Some typical values of the band gap are 0.15 eV for RuGe and 0 eV for Ru₂Th.